According to lab measurements, Hf3Fe(CuS4)2 (Fd-3m, 298 K) has a mean speed of sound of 2.493 km/s.
In the laboratory, SrSi2 (P4132, polycrystal) shows a mean speed of sound of 3.62 km/s.